{"formula": "GaPO4 (P3121)", "source": "measured", "elastic constant C14 [GPa]": 5.5}
{"formula": "Sb (R-3m)", "source": "measured", "elastic constant C14 [GPa]": 22}